Laboratory data

formula, source, magnetic order
"RuGe (P213, by magnetic susceptibility, on a single crystal)", measured, none
"EuTe (Fm-3m, in a type II pattern, with ferromagnetic (111) planes, at low temperature)", measured, antiferromagnetic
USn3 (Pm-3m), measured, none
"EuRhGe3 (I4mm, by susceptibility and heat capacity, on a single crystal, at low temperature)", measured, antiferromagnetic